Table 4. Band gap of some solids
Material	E_g (eV)
ScV0.6P0.4O4	3.2
V3Re	0
V3As	0
MnV2O6	1.31